Table 1. Energy gap of some solids
Material	E_g (eV)
CaTa4O11	4.4
La2CaB10O19	8.3